Measured properties

formula & method & saturation moment per atom [μB] \\
\hline
YbBi2IO4 (P4/mmm, powder, tetragonal P4/mmm, 0.4 K) & experiment & 0.23 \\
FeCo2Si (Fm-3m, 1.8 K) & experiment & 1.5 \\
Mn0.6Co0.4NiSi (Pnma, 5 K) & experiment & 0.57 \\
LaCoPO (P4/nmm, powder, 1111-type tetragonal, 5 K) & experiment & 0.075 \\
UPS (P4/nmm, 20 K) & experiment & 0.34 \\
TbCo10Mo2 (I4/mmm, 4.2 K) & experiment & 0.0077 \\
Nd3Co11B4 (P6/mmm) & experiment & 0.68 \\
SmMn2Ge2 (I4/mmm, tetragonal ThCr2Si2-type, FM-2, 2 K) & experiment & 0.74 \\
Th2Fe17 (R-3m, powder, 5 K) & experiment & 1.6 \\
DyAl2 (Fd-3m, powder, 4.2 K) & experiment & 3 \\
NiFe2O4 (Fd-3m, film, inverse spinel, 5 K) & experiment & 0.29 \\
SmMn6Sn6 (Immm, 2 K) & experiment & 1 \\
GdRh3B (Pm-3m, powder, cubic perovskite) & experiment & 1.4 \\
Tm0.25Dy0.75Al2 (Fd-3m, 2 K) & experiment & 3.1 \\
Pr3Co13B2 (P6/mmm, 5 K) & experiment & 1.1 \\
V0.05Cr0.95S1.5 (R-3, 5 K) & experiment & 0.048 \\
Mn2CoGa (F-43m, polycrystal, 5 K) & experiment & 0.51 \\
Tm0.75Dy0.25Al2 (Fd-3m, 2 K) & experiment & 2.5 \\
FeAu3 (Fm-3m) & experiment & 0.72 \\
Zn0.06Fe2.9O4 (Fd-3m, nanostructure, inverse spinel, 5 K) & experiment & 0.62 \\
CuSeO3 (Pnma, powder) & experiment & 0.16 \\
Mn2.2Fe0.8Sn (P63/mmc, 5 K) & experiment & 0.96 \\
NdNiSn (Pnma, along b, 2 K) & experiment & 0.64 \\
Co2ZrSn (Fm-3m) & experiment & 0.45 \\